Reported measurements

Experiment gives C7H4N (C2/c, 173 K) a unit cell of 10.55 Å³ per atom. Experiment gives Cs3Nb2AsSe11 (Cc) a unit cell of 31.08 Å³ per atom. Experiment gives C13H16Ru (P212121, 150 K) a unit cell of a = 7.83 Å, b = 11.043 Å, c = 12.354 Å, 8.90 Å³ per atom. Experiment gives UFeSe3 (Cmcm, 297 K) a unit cell of a = 3.946 Å, b = 12.214 Å, c = 9.121 Å.